Cobalt titanate (CoTiO3) ($E_g$ = 2.25 eV) is a semiconductor. It takes approximately 2.0 eV to lift an electron across the bandgap of dimagnesium cobalt pentahydride (Mg2CoH5). CoSn has a bandgap of 0 eV. It is a metal. MnFeCoGe is a metal, with no bandgap.